Reported measurements

According to lab measurements, Pd (Fm-3m, polycrystal, 295 K) has a Poisson's ratio of 0.39.
In the laboratory, ZrN (Fm-3m) shows a Poisson's ratio of 0.26.
In the laboratory, Re (P63/mmc) shows a Poisson's ratio of 0.29.
According to lab measurements, ZrC0.94 (Fm-3m) has a Poisson's ratio of 0.187.
According to lab measurements, Ba0.92Ni4Sb6.7Sn5.3 (Im-3, 99% dense, 295 K) has a Poisson's ratio of 0.273.
In the laboratory, Zr2.025Ni2Sn0.975 (P42/mnm, 99.1% dense, 295 K) shows a Poisson's ratio of 0.31.
In the laboratory, CrB2 (P6/mmm, 300 K) shows a Poisson's ratio of 0.206.
In the laboratory, Ga (Cmce) shows a Poisson's ratio of 0.22.